RbIO3 is a wide-gap material with a gap of approximately 4.0 eV. The gap of Ca2Ge7O16 is 5.5 eV. For AgBiO3, the gap is about 0.87 eV. NaSbO3 is a wide-gap material. Its gap is approximately 3.6 eV. K2V3O8 is characterized by a gap of 0.5 eV. The gap in MgNb2O6 amounts to 4.2 eV.